Table 7. Band gap of some solids
Material	E_g (eV)
La4InSbS9	2.07
Cs3Bi1.34Sb0.66Br9	2.49
Ga0.832In0.168As0.134Sb0.866	0.56
Cs3Bi1.2Sb0.8Br9	2.47